The accepted value for the band gap of Rb2Au2Cd2S4 is 2.81 eV. The accepted value for the band gap of RbPAuSe3 is about 1.95 eV.